CsTl0.84Cl3 is a semiconductor whose forbidden gap is 2.5 eV.

The valence and conduction bands of strontium chloride are separated by 7.5 eV.